Another example is LiCu₃TiSe₄, with a bandgap of 1.86 eV.

With a bandgap of around 2.0 eV, CuSe₃Br is a semiconductor.

LaCu₆ has a bandgap of 0 eV. It is a metal.

The accepted value for the bandgap of Cu₂S (chalcocite) is about 1.2 eV.